Measured properties

| compound | value [%], lab-measured |
|---|---|
| Co (Fm-3m, film): Approximate size of two of the elastic constants of epitaxial bcc cobalt films as a percentage of the corresponding constants of hcp cobalt (below 100%: bcc is softer) | 65 |
| V (Im-3m, (100) face): Change in the spacing between the first and second atomic layers at the clean V(100) surface, in % of the bulk interlayer spacing (negative is a contraction) | -6.67 |
| CdCO3 (R-3c, film): Largest contraction of the out-of-plane (10-14) lattice spacing, relative to bulk CdCO3, in a (10-14) film up to 5 nm thick grown coherently on calcite, whose larger lattice stretches the film in its plane (positive means the spacing shrinks) | 2.2 |
| Al2O3 (R-3c, surface, (0001) face, corundum (alpha)): inward contraction of first interlayer spacing relative to bulk, Al termination; printed as positive inward value | 51 |
| AsS (P21/c, powder): Approximate difference in cell volume between beta-As4S4 (C2/c, the larger) and realgar (P21/c) where the two coexist, at 558-568 K | 0.9 |
| Se (P3221, powder): Amount by which the density of metastable monoclinic selenium (Se-II-like cell, six atoms, C2/m model) exceeds that of trigonal selenium, both at 10.4 GPa and room temperature; positive means the monoclinic phase is denser | 3.6 |
| TiPt3 (Pm-3m, (111) face): Contraction of the second interlayer spacing at the clean (111) surface of a bulk TiPt3 crystal, relative to the bulk spacing (positive means contraction; spacing 2.21 ± 0.03 Å). The topmost layer was pure Pt and the layers below had the bulk composition | 1.8 |
| LiH2N (I-4): Relative volume decrease at the pressure-induced transition from tetragonal (I-4) LiNH2 to its high-pressure phase (positive means the volume shrinks) | 11 |
| Mn3AlC (Pm-3m, powder, 130 K): Abrupt increase of the cubic lattice parameter on cooling through the intermediate-to-antiferromagnetic transition at 130 K in Mn3Ga0.97Al0.03C (Mn3AlC with 97% of the Al replaced by Ga); positive means the antiferromagnetic phase has the larger cell | 0.23 |
| InCuSe2 (I-42d, powder): Drop in volume at the chalcopyrite to NaCl-type transition of CuInSe2 at 7.6 GPa (positive means the NaCl-type phase is smaller; one round figure given for CuInS2, CuInSe2 and CuInTe2 alike) | 10 |
| FeSe (P63/mmc, powder, 16 K): Increase of the Fe-Fe distance when PbO-type FeSe (P4/nmm, slightly distorted to Cmma at low temperature) transforms to hexagonal NiAs-type (P63/mmc) FeSe at 9.0 GPa and 16 K; positive means longer in the hexagonal phase | 6.4 |
| AgGaSe2 (I-42d): Approximate decrease of the shear elastic constant C44 of AgGaSe2 as hydrostatic pressure rises from 0 to 2.6 GPa, from the softening of the transverse acoustic phonons; positive means C44 falls | 50 |
| Al2Pt (Fm-3m): Approximate increase of the cubic lattice parameter of fluorite-type PtAl2 alloyed with 25 wt% Cu, relative to pure PtAl2 (positive = expansion; Cu added to PtAl2 at a fixed Pt:Al ratio rather than in place of Al, Cu site not stated) | 0.8 |
| InAs (F-43m, film): Change (a - a0)/a0 of the out-of-plane lattice constant, relative to InAs, when Mn replaces 6.9% of the In in a layer held coherently on InAs(001) (negative is a contraction) | -0.19 |
| ZnTe (F-43m): Thermal diffusivity (total, not the conductivity) of solid Zn1-xHgxTe with Hg fraction x = 0.70 to 0.90, as an approximate percentage of that of pure solid HgTe (x = 1), at high temperature (roughly 300 degC up to the solidus); under 100 means the alloy's is lower, and these compositions agree within the scatter | 60 |
| Ba(FeAs)2 (I4/mmm, powder): Relative shortening of the Ba-As distance in tetragonal BaFe2As2 from ambient pressure to 6.5 GPa; positive means contraction | 3.7 |